PtGa₂ has a gap of 0 eV. It is a metal. Platinum manganese is metallic, so its gap is 0 eV. Yttrium platinum antimonide is known to have a gap of 0.16 eV. What is the gap of Pb₄Pt? It has none, as it is a metal. For PtTh, the gap is zero. For UPt₃, the gap is zero. Platinum has no gap: it is a metal. What is the gap of platinum disulfide (PtS₂)? It is 0.95 eV. Ge₁₂Pt₄Th is a metal, with no gap. What is the gap of ThPt₂? It has none, as it is a metal.